Dy4Ti(SeO)4 exhibits a band gap of 0.31 eV. Take the band gap of copper germanium selenide (Cu2GeSe3) to be around 0.78 eV. The conduction band of Pb0.6Ge0.4Se lies approximately 0.4 eV above its valence band. Gd4O4Se3 has a band gap of about 1.46 eV. For Ba2Cr4GeSe10, the band gap is approximately 0.64 eV. E_g(arsenic triselenide (As2Se3)) = 2.1 eV.